Laboratory data

## CH4N2S (Pnma)
Lab-measured results
formation enthalpy: -89.07 kJ/mol

## EuFeO3 (Pnma, 298.15 K)
Lab-measured results
formation enthalpy: -1286 kJ/mol

## Sc5Ga3 (P63/mcm, give or take 0.021, by high-temperature direct synthesis calorimetry)
Lab-measured results
formation enthalpy: -475 kJ/mol

## LiH (Fm-3m, powder)
Lab-measured results
formation enthalpy: -90.5 kJ/mol

## NiIn (P6/mmm, at 298 K)
Lab-measured results
formation enthalpy: -47.3 kJ/mol

## Ni2MnIn (Fm-3m, 298 K)
Lab-measured results
formation enthalpy: -97.99 kJ/mol

## V5Si3 (I4/mcm, give or take 0.021)
Lab-measured results
formation enthalpy: -472 kJ/mol

## Mn3O4 (I41/amd, powder, 298.15 K)
Lab-measured results
formation enthalpy: -1386 kJ/mol